LaMnPO is a semiconductor whose band gap is around 1.0 eV.

The conduction band of La3Sb4Au3 lies 0.15 eV above its valence band.

LaIr5 has no band gap: it is a metal.

What is the band gap of LaMo6Se8? It has none, as it is a metal.

The conduction band of BaLa2Ti3O10 lies 3.33 eV above its valence band.

La4As3 is a metallic conductor, and has no band gap.